PbFe0.5Nb0.5O3 possesses a bandgap of around 2.67 eV. With a bandgap of about 3.34 eV, Pb2TiOF(SeO3)2Cl is a wide-gap material. Pb5(VO4)3Cl possesses a bandgap of 2.99 eV. What is the bandgap of PbMo6Se8? It has none, as it is a metal. Another example is PbCl2, with a bandgap of 4.88 eV. The bandgap in PbGd2Te4 amounts to 0.46 eV.